Consider antimony selenide iodide (SbSeI), which has a band gap of 1.7 eV.

Copper zinc silicon selenide has a 2.2 eV band gap.

The valence and conduction bands of Tl₂SnSe₃ are separated by 1.3 eV.

The band gap in Al0.66In1.34Se3 amounts to approximately 2.2 eV.